As2S3 exhibits an energy gap of around 2.5 eV.

The energy gap in LaYbS3 amounts to 1.6 eV.